Gap
- NaCu5S3: 0.49 eV
- Cu2CdSnSe4: 0.94 eV
- Cu4Al3: 0 eV
- RbCuZrSe3: 0.95 eV